Ba₂TbBiO₆ and terbium(IV) oxide (TbO₂) have gaps of 0.92 and 2.0 eV, respectively.